Values from experiment

In the laboratory, Y2Ti2O7 (Fd-3m) shows a unit cell of a = 10.09 Å.

According to lab measurements, Li2FeSiO4 (Pnma, powder, orthorhombic Pmnb polymorph, Pmnb setting, 300 K) has a unit cell of a = 6.28 Å, b = 10.65 Å, c = 5.04 Å.

According to lab measurements, PrNiO3 (Pnma) has a unit cell of a = 5.38 Å, b = 7.63 Å, c = 5.42 Å, 11.1 Å³ per atom.

In the laboratory, Xe (Fm-3m) shows a unit cell of a = 6.13 Å.

According to lab measurements, Er2Ti3Si4 (P41212) has a unit cell of a = 6.96 Å, c = 12.78 Å, 17.2 Å³ per atom.

According to lab measurements, K8Zn15.5Cu2.5Sb28 (Pm-3n, powder, type-I clathrate, cubic, 300 K) has a unit cell of a = 11.59 Å.

In the laboratory, Zn5Te3Se2 (F-43m, 200 nm) shows a unit cell of a = 5.97 Å.

In the laboratory, YbPt2Sn (P63/mmc, powder, 295 K) shows a unit cell of a = 4.49 Å, c = 8.89 Å.

According to lab measurements, ZnIn2S4 (P63mc) has a unit cell of a = 3.85 Å, c = 24.68 Å, 22.6 Å³ per atom.

According to lab measurements, Dy4Ti(SeO)4 (C2/m, powder, 295 K) has a unit cell of b = 3.72 Å.

According to lab measurements, BMo (I41/amd) has a unit cell of a = 3.1 Å, c = 16.97 Å, 10.2 Å³ per atom.

According to lab measurements, Zn4B6SO12 (I-43m, 180 K) has a unit cell of a = 7.64 Å, 9.7 Å³ per atom.

In the laboratory, TiAs (P63/mmc, powder) shows a unit cell of a = 3.64 Å, c = 12.09 Å.

In the laboratory, GeSe (Pnma, orthorhombic alpha-GeSe, Pnma setting, 250.7 K) shows a unit cell of a = 10.83 Å, b = 3.84 Å, c = 4.4 Å.

In the laboratory, TbNi4Si (Cmmm, powder, 298 K) shows a unit cell of a = 5.06 Å, b = 8.21 Å, c = 3.95 Å.

According to lab measurements, BaOs4Sb12 (Im-3, powder) has a unit cell of a = 9.34 Å.